composition	unit cell (measured)
Co0.11Pt0.89 (Fm-3m, nanostructure)	a = 3.9 Å
NaNdTiO4 (P4/nmm)	a = 3.76 Å, c = 12.85 Å